Table 6. Bandgap of some solids
Material	Eg (eV)
gadolinium titanate (Gd2Ti2O7)	3.5
magnesium dititanate (MgTi2O5)	3.6
Gd4Ti(SeO)4	0.38
iron(III) titanate (Fe2TiO5)	2.2
Ni0.3333TiS2	0
Ti3S	0